K₃Ta₂S₁₁
Band gap: 2.21 eV

K₂SbF₂Cl₃
Band gap: 4.01 eV